The conduction band of CsBa₂Nb₃O₁₀ lies about 3.25 eV above its valence band.

Niobium diboride is metallic, so its gap is 0 eV.